Table 4. Bandgap of some solids
Material	Eg (eV)
LaPd3	0
AgLa3GeS7	2.5
LaPb3	0
CsLaGeS4	3.6
La2CaB10O19	8.3
lanthanum fluorosulfide	2.8
LaBi2ClO4	2.79
La4Re6O19	0
SrLa4Ti4O15	3.82
Co4La3Sn13	0